| Crystal | E_g (eV) |
|---|---|
| LiNb0.55Ta0.45O3 | 3.97 |
| Nb3Te | 0 |
| BaNb2P2O11 | 3.55 |
| Nd2SO2 | 4.28 |
| NdO | 0 |
| CsNdTa2O7 | 4.4 |
| NdFeO3 | 2.06 |
| NdOs4As12 | 0 |
| NdPt3Si | 0 |
| CsNdNb2O7 | 3.64 |